Laboratory data

composition & method & unit cell \\
\hline
Mo4Gd2Al3C3 (C2/c, powder, monoclinic i-MAX, 300 K) & experiment & a = 9.582 Å, b = 5.544 Å, c = 14.103 Å \\
EuCo0.4Ni1.6P2 (I4/mmm) & experiment & a = 3.931 Å, c = 9.493 Å \\
HoAu (Pm-3m) & experiment & a = 3.541 Å, 22.20 Å³ per atom \\
CeVO4 (I41/amd, powder, zircon) & experiment & a = 7.377 Å, c = 6.485 Å \\
Ag2ZnFeF7 (Imma, powder) & experiment & a = 7.359 Å, b = 10.409 Å, c = 7.706 Å \\
Er3Ni7B2 (P63/mmc) & experiment & a = 5.043 Å, c = 14.29 Å, 13.11 Å³ per atom \\
YCrO3 (Pnma, orthorhombic perovskite, Pbnm setting) & experiment & a = 5.255 Å, c = 7.536 Å \\
Na2ZnV2O7 (P-421m, powder) & experiment & c = 5.113 Å \\